| composition | band gap [eV], measured |
|---|---|
| CaZnSO (P63mc, powder, diffuse reflectance) | 4.3 |
| Al0.24Ga0.76N (P63mc, room-temperature band-edge photoluminescence) | 3.9 |
| MoO3 (Pnma, film, orthorhombic, UV-VIS transmission) | 3.0 |
| Zn0.993Cd0.007Te (F-43m, film, optical absorption edge) | 2.3 |
| Sm2MnNiO6 (P21/c, nanostructure, UV-visible) | 1.2 |
| Ga0.92Co0.08N (P63mc, doped, wurtzite, photoluminescence, 300 K) | 3.3 |
| TaBiO4 (P-1, powder, UV-vis diffuse reflectance) | 3.1 |
| Ba0.99Eu0.01Li2Al2Si2N6 (P4/ncc, UV/vis reflectance edge) | 4.6 |
| SnSSe (P-3m1, diffuse reflectance) | 1.6 |
| GaAs0.76Sb0.24 (F-43m, nanostructure, zinc blende, micro-photoluminescence, 4 K) | 1.1 |
| Cs4CuSb2Cl12 (C2/m, monoclinic layered vacancy-ordered perovskite, UV-Vis spectroscopy) | 1.0 |
| Sr2TiO3F2 (P4/nmm, powder, diffuse reflectance, 295 K) | 3.4 |
| InTe (I4/mcm, polycrystal, optical absorption) | 0.2 |
| In5As3P2 (F-43m, photoluminescence, 77 K) | 0.8 |
| Bi2OS2 (P4/nmm, powder, tetragonal layered, CeOBiS2 type, diffuse reflectance) | 1.0 |
| GaAs0.68P0.32 (F-43m, photoluminescence, 300 K) | 1.8 |
| GaSb (F-43m, infrared transmission) | 0.7 |
| In0.7Ga0.3As (F-43m, 300 K) | 0.6 |
| Co0.4Ni0.6TiO3 (R-3, diffuse reflectance) | 2.2 |
| Ba0.99Sn0.01Nb2O6 (P21/c, doped, monoclinic, UV-Vis diffuse absorption) | 3.5 |
| Ca3Co2O6 (R-3c, film, UV-visible absorption) | 1.4 |
| KF (Fm-3m) | 10.9 |
| VO2 (P-1, infrared micro-reflectance and micro-ellipsometry) | 0.6 |
| Ni0.98Mn0.02O (R-3m, nanostructure, UV-visible absorption) | 3.7 |